CsPbCO3F
Band gap: 4.15 eV

WO2Cl2
Band gap: 2.8 eV

Ba2NiWO6
Band gap: 3.2 eV

EuNbO4
Band gap: 4.73 eV